The valence and conduction bands of manganic oxide are separated by 0.45 eV.

Sn3PO5F possesses a band gap of about 3.62 eV.

Ti0.77Ge0.23O2 is a wide-gap material. Its band gap is 3.03 eV.

Ga4B2O9 is a wide-gap material with a band gap of 4.46 eV.